LaBi2ClO4 (Eg = 2.79 eV) is a semiconductor.

Hg4BiS2Cl5 (Eg = 2.52 eV) is a semiconductor.

Another example is rubidium tetrachloroaurate(III), with a bandgap of about 2.37 eV.

Ce3Cl(SiS4)2 has a bandgap of 2.77 eV.